NiZr is a metallic conductor, and has no band gap.

The band gap of Zr2SC is 0 eV, as it is metallic.

The band gap of zirconium(IV) sulfide is 1.68 eV.

Zr2Al is metallic, so its band gap is 0 eV.